Values from experiment

compound, source, bulk modulus [GPa]
"CuS2 (Pa-3, powder)", experimental, 99